B2OsY
Bandgap: 0 eV

Os2Y
Bandgap: 0 eV

Os
Bandgap: 0 eV

OsP2
Bandgap: 1.2 eV

OsS2
Bandgap: 2.0 eV

OsSi
Bandgap: 0.34 eV

BaOs4Sb12
Bandgap: 0 eV

AlOs
Bandgap: 0 eV

OsB2
Bandgap: 0 eV

Os2Si3
Bandgap: 2.3 eV